The forbidden gap is 1.28 eV for SbTeI and 0.94 eV for CuIn5Te8.